The bandgap is 1.36 eV for RuS1.95 and 0 eV for ZrRuAs.